Calcium aluminum silicon nitride (CaAlSiN3) is characterized by a band gap of 4.91 eV. With a band gap of around 2.2 eV, Al5C3N is a semiconductor.